Sn2SbS2I3 has a band gap of approximately 1.5 eV. It takes around 3.67 eV to lift an electron across the band gap of zinc sulphide (ZnS). What is the band gap of K2Zn3S4? It is about 3.7 eV. The conduction band of Na6Cd7S10 lies approximately 2.62 eV above its valence band. EuScCuS3 is known to have a band gap of 1.63 eV. The band gap in tin monosulfide amounts to around 1.08 eV. AsI3(S8)3 is a semiconductor whose band gap is 2.31 eV. Yttrium titanium oxysulfide (Y2Ti2O5S2)'s band gap is 1.9 eV. How wide is the band gap in Tl3TaS4? It's 2.6 eV. $E_g$(BaFe2S3) = 0.16 eV.